Sr₃B₆Rh₈ has a band gap of 0 eV. It is a metal. CaB₆ has a 1.0 eV band gap. HoB₆ is a metal ($E_g$ = 0 eV). What is the band gap of LaNiBN? It has none, as it is a metal. The band gap of La₂CaB₁₀O₁₉ is 8.3 eV. B₆P possesses a band gap of 3.3 eV. YbB₆ is a narrow-gap material whose band gap is 0.3 eV. Bi(BO₂)₃ has a wider band gap (4.55 eV) than NaB₃P₂S₁₀ (3.42 eV). Consider CuBS₂, which has a band gap of about 3.61 eV.